The accepted value for the band gap of copper(I) chloride (CuCl) is approximately 3.4 eV. Cu6Ge6O18 exhibits a band gap of about 3.47 eV.